compound	ionisation energy (measured) [eV]
CH3NH3SnI3 (Pm-3m, film)	5.4
K2CsSb (Fm-3m, film)	1.9